| Crystal | $E_g$ (eV) |
|---|---|
| SrTiO₃ | 3.2 |
| K₂Ti₄O₉ | 3.54 |
| TiAl₃ | 0 |
| Ti₄O₇ | 0.25 |